Laboratory data

When Ni2Mn1.4In0.6 (Pm-3m, B2 disordered cubic, 300 K) is measured, the unit cell is a = 3.02 Å.

When Ba2Hf0.96Zr1.04S6 (Pnma) is measured, the unit cell is a = 7.05 Å, b = 9.92 Å, c = 7.02 Å.

Researchers measured LiGaTe2 (I-42d, powder, chalcopyrite, 300 K) and found that its unit cell is a = 6.34 Å, c = 11.7 Å.

Researchers measured Na4Al3Ge3IO12 (P-43n) and found that its unit cell is a = 9.18 Å, 16.8 Å³ per atom.

When GdCuW2O8 (P-1) is measured, the unit cell is 12.6 Å³ per atom.

When Co2N (Pnnm, powder) is measured, the unit cell is a = 4.61 Å.

Researchers measured CaMgSi2O6 (C2/c, 10 K) and found that its unit cell is 10.9 Å³ per atom.

Researchers measured In0.97998Sn0.02002 (I4/mmm, 78 K) and found that its unit cell is c = 4.96 Å.

Researchers measured KCuC2 (P42/mmc, powder, 4 K) and found that its unit cell is a = 4.93 Å.

When C8H10CuN8O6 (P-1, 193 K) is measured, the unit cell is 10.1 Å³ per atom.

Researchers measured WO3 (P6/mmm, powder) and found that its unit cell is a = 7.3 Å, c = 3.9 Å.

When Sr2Mn3As2O2 (I4/mmm, powder, 300 K) is measured, the unit cell is a = 4.14 Å, c = 18.82 Å.